Some typical values of the band gap are 0 eV for ThB, 6.56 eV for Ba₂B₅O₉Cl, 0 eV for B₆Th, 4.42 eV for Zn₄B₆O₁₂Se, 3.7 eV for B₂S₃, 3.3 eV for B₆P, 7.42 eV for CsB₃O₅, 0 eV for ScNi₂B₂C, 0 eV for CeCrB₄ and 0 eV for PrNi₂B₂C.